| Compound | E_g (eV) |
|---|---|
| Ga1.8In0.2O3 | 4.36 |
| Li₃InP₂ | 1.99 |
| CuInS1.2Se0.8 | 1.16 |
| AuIn₅Te₈ | 0.77 |
| In1.2Ga0.8HgSe4 | 1.79 |
| CsInSnS₄ | 2.92 |